The bandgap is 3.65 eV in Lu0.5Nd0.5VO4, against 2.05 eV in zirconium vanadate.